Reported measurements

YSnPd2 (Fm-3m): Slope of the superconducting transition temperature of YPd2Sn with hydrostatic pressure, dTc/dP (negative means Tc falls under pressure); uncertainty 0.021 K/GPa; quoted from earlier work, and equal to the slope in Johnson's 1984 thesis by measurement -> value -0.226 K/GPa
MnAlGe (P4/nmm): Initial pressure coefficient of the ferromagnetic Curie temperature, dTc/dP, in the low-pressure region (positive: Tc rises under compression); the slope falls gradually to about a tenth of this by 7.5 GPa by measurement -> value 9 K/GPa